Values from experiment

[measured] K4I2O9 (P63/mmc): unit cell = a = 6.21 Å, c = 15.36 Å, 17.10 Å³ per atom
[measured] CaBePO4F (P21/c): unit cell = 11.29 Å³ per atom
[measured] RbCeH2S2O9 (P21/c, 296 K): unit cell = 13.59 Å³ per atom
[measured] SrPrFeRuO6 (Pnma, 300 K): unit cell = a = 5.546 Å